Values from experiment

Q: What linear thermal expansion coefficient has been measured for AuSn4 (Ccce, along b, 298 K)?
A: 14 10⁻⁶/K.

Task: give the experimental result for HgS (P3221, in the basal plane, 293 to 473 K).
Answer: linear thermal expansion coefficient 18.1 10⁻⁶/K

Q: What linear thermal expansion coefficient has been measured for ZrN0.935 (Fm-3m, 82.5% dense, 298 K)?
A: 6.401 10⁻⁶/K.

Task: give the experimental result for TiAl(MoC)2 (P63/mmc, polycrystal, 98.3% dense, 350 to 1100 K).
Answer: linear thermal expansion coefficient 9 10⁻⁶/K

Task: give the experimental result for Sm2CuO4 (I4/mmm, powder, in the basal plane, 298 to 1123 K).
Answer: linear thermal expansion coefficient 11.5 10⁻⁶/K

Task: give the experimental result for CaCO3 (Pnma, powder, along a, 298 to 750 K).
Answer: linear thermal expansion coefficient 39.8 10⁻⁶/K

Q: What linear thermal expansion coefficient has been measured for Pt (Fm-3m, 300 K)?
A: 9.17 10⁻⁶/K.

Task: give the experimental result for CaAl2SiO6 (C2/c, along a, 298 to 1473 K).
Answer: linear thermal expansion coefficient 8.82 10⁻⁶/K